Tellurium (Te) is a narrow-gap material. Its bandgap is about 0.33 eV.

What is the bandgap of Bi2Te1.584S1.416? It is about 0.2 eV.

With a bandgap of 2.38 eV, rubidium hexachlorotellurate(IV) is a semiconductor.

The bandgap in diterbium trioxide amounts to 3.8 eV.

For terbium dioxide (TbO2), the bandgap is around 2.0 eV.

Tb4GaSbS9 has a bandgap of 2.44 eV.

For terbium (Tb), the bandgap is zero.

Cu3TbS3 is characterized by a bandgap of 1.62 eV.

TbCo9Si4 is metallic, so its bandgap is 0 eV.

Terbium orthochromite is characterized by a bandgap of 3.27 eV.